Te2I
Bandgap: 0.69 eV

Te2Pd
Bandgap: 0 eV

Sr2Ni0.8Zn0.2TeO6
Bandgap: 3.76 eV

Cs2TeBr6
Bandgap: 2.2 eV